Band-gap energy
- RuSbTe: 0.5 eV
- chromium antimony triselenide (CrSbSe3): 0.7 eV